| Crystal | Bandgap (eV) |
|---|---|
| Tl2Hg3S4 | 2.05 |
| Tl2CdGeSe4 | 1.71 |